Pb0.97Sn0.03Se possesses a gap of 0.24 eV. MnSb₂Se₄ ($E_g$ = 0.31 eV) is a narrow-gap material. Zn0.11Cd0.89Se is characterized by a gap of approximately 1.82 eV. The valence and conduction bands of Na₈Mn₂(Ge₂Se₆)₂ are separated by 1.95 eV.